Experimental results

formula & method & value [muB] \\
\hline
BaCoSO (Cmcm, powder, 3.5 K): Ordered moment per Co atom at 3.5 K in the antiferromagnetic state with propagation vector (1/2,0,0), in which all four nearest Co neighbours (via Co-O-Co and Co-S-Co) are antiparallel & experiment & 2.75 \\
BaCoSO (Cmcm, 100 K): Ordered moment per Co atom at 100 K in the antiferromagnetic state with propagation vector (1/2,0,0), moments along c and nearest neighbours antiparallel within each Co plane & experiment & 3.017 \\
CrTe (P63/mmc, 2 K): Saturation moment per Cr atom of bulk CrTe in its ferromagnetic state (Cr spins parallel) at 2 K & experiment & 2.3 \\
Mn3Sn (P63/mmc, 5 K): Smallest ordered moment per Mn atom in the incommensurate amplitude-modulated conical antiferromagnetic state at 5 K, where the moments range from 2.32 to 3.45 muB & experiment & 2.32 \\
CrAs (Pnma, powder, 4 K): Ordered Cr moment in helimagnetic CrAs compressed by 0.72 GPa of hydrostatic pressure (not biaxial strain), at 4 K; 1.724 muB at ambient pressure & experiment & 1.25 \\
Al(FeB)2 (Cmmm, powder, 2 K): Saturation moment at 2 K per transition-metal atom (Fe/Mn average) with Mn on 22.8% of the Fe sites; 1.19 muB without Mn & experiment & 0.9 \\
CoGeO3 (C2/c, 3 K): Size of the ordered moment (spin plus a sizeable orbital part) per Co atom on the Co2 site in the zero-field antiferromagnetic state of monoclinic CoGeO3, k = (1,0,0), moments in the ac plane & experiment & 4.39 \\
FePt (P4/mmm, powder): Ordered magnetic moment per Fe atom in ferromagnetic, near-equiatomic L1_0 FePt with almost perfect chemical order, by neutron powder diffraction (uncertainty 0.1 muB) & experiment & 2.8 \\